AgTe4Au is a metal (E_g = 0 eV). AuPb2 is metallic, so its band gap is 0 eV.